| Crystal | $E_g$ (eV) |
|---|---|
| Cd0.908Zn0.092Te | 1.56 |
| thulium monotelluride | 0.3 |
| Bi2Te1.584S1.416 | 0.2 |
| Cd0.95Mn0.05Te | 1.66 |
| chromium silicon tritelluride | 0.4 |
| K₂Cd₃Te₄ | 2.26 |